| Material | Gap (eV) |
|---|---|
| V3Ge | 0 |
| SnWO4 (α) | 1.7 |
| ZrW2O8 | 4.0 |
| RhW | 0 |
| Sr2NiWO6 | 3.17 |
| CsNbWO6 | 3.5 |